The bandgap of BiNiO3 is approximately 1.1 eV.

Bi5O7I has a 2.59 eV bandgap.

SnBi2S4 possesses a bandgap of about 0.54 eV.

The accepted value for the bandgap of Bi2Se3 is 0.27 eV.